For BaSnO3, the band gap is 3.1 eV. The band gap of Na2ZnSn2S6 is about 2.71 eV. The conduction band of Na2SnO3 lies around 4.2 eV above its valence band. SnBi2S4 is a semiconductor. Its band gap is 0.54 eV.